What is the band gap of YFe2Ge2? It has none, as it is a metal.

The band gap of PbFe12O19 is approximately 2.3 eV.

What is the band gap of Cs2FeP2Se6? It is about 2.02 eV.

With a band gap of about 1.32 eV, Co0.6Zn0.4Fe2O4 is a semiconductor.

For FeB, the band gap is zero.

Fe2SiS4 is a semiconductor. Its band gap is 1.54 eV.